Experimental results

Sr2FeO4 (I4/mmm, by neutron diffraction, on a powder) | measured | Néel temperature 56 K
LiFePO4 (Pnma, from magnetic susceptibility and thermal expansion, on a single crystal) | measured | Néel temperature 50 K